## NaBe4SbO7 (P63mc)
Experimental results
unit cell: a = 5.47 Å, c = 8.92 Å, 8.89 Å³ per atom

## Cu3BiS3 (P212121)
Experimental results
unit cell: a = 6.716 Å, b = 7.723 Å, c = 10.395 Å, 19.26 Å³ per atom

## H10PbC4I3NO (P212121, 100 K)
Experimental results
unit cell: a = 8.177 Å, b = 8.704 Å, c = 16.523 Å, 14.70 Å³ per atom

## Co3Sn0.2In1.8S2 (R-3m)
Experimental results
unit cell: a = 5.321 Å, c = 13.639 Å

## PbCu(SO4)(OH)2 (P21/m, linarite monoclinic)
Experimental results
unit cell: a = 9.682 Å, b = 5.646 Å

## SmCu2Ge2 (I4/mmm, 295 K)
Experimental results
unit cell: a = 4.097 Å, c = 10.25 Å

## Ba2CaMoO6 (I4/m, powder, tetragonal tilted double perovskite (a0a0c-), 10 K)
Experimental results
unit cell: a = 5.901 Å, c = 8.393 Å

## La3GaFeS7 (P63, 173 K)
Experimental results
unit cell: a = 10.18 Å, c = 6.022 Å, 22.52 Å³ per atom

## CuSeO3 (Pnma, powder, 295 K)
Experimental results
unit cell: a = 5.966 Å, b = 7.321 Å, c = 5.28 Å

## H7AuC6N4 (P-1, 295 K)
Experimental results
unit cell: 12.07 Å³ per atom

## Na3SbSe3 (P213, 123 K)
Experimental results
unit cell: a = 9.023 Å

## Nb2InC (P63/mmc, powder)
Experimental results
unit cell: a = 3.172 Å, c = 14.37 Å